Some typical values of the band gap are 4.3 eV for KY(WO4)2, 0 eV for W3P, 0 eV for W5Si3 and 0 eV for WP.